The gap is 0 eV for CeIr₂B₂ and 0 eV for Mo₇Ir₃.